Laboratory data

- NaBi (P4/mmm, tetragonal, McMillan): electron–phonon coupling constant (experimental) 0.62
- Nb3Mo (Im-3m, McMillan): electron–phonon coupling constant (experimental) 0.57
- Al (Fm-3m, McMillan): electron–phonon coupling constant (experimental) 0.38
- SrGa0.2Al0.8Ge (P6/mmm, McMillan): electron–phonon coupling constant (experimental) 0.62